- Lu0.5Pr0.5VO4 (I41/amd, diffuse reflectance): band gap (experimental) 3.2 eV